Table 6. Band gap of some solids
Material	Eg (eV)
CeRh2	0
RhP2	1.0